What is the gap of Pb2Ru2O6.5? It has none, as it is a metal.

LaBiSSeO's gap is 0.5 eV.

Eg(Li₂HfTeO₆) = 3.98 eV.

CuFeO₂ (Eg = 1.5 eV) is a semiconductor.